The bandgap of zirconium nickel tin (ZrNiSn) (0.46 eV) is narrower than that of Zr0.2Ti0.8S3 (1.19 eV). Zr₅Pt₃ is a metallic conductor, and has no bandgap. For ZrIr₂, the bandgap is zero. ZrAl is a metal (E_g = 0 eV). What is the bandgap of Zr₃Pb? It has none, as it is a metal.